Values from experiment

RbZnVF6 (Pnma, 298 K) by measurement -> unit cell c = 10.134 Å
CoPH4ClO3 (Pbca) by measurement -> unit cell a = 7.416 Å, b = 13.082 Å, c = 9.483 Å, 11.50 Å³ per atom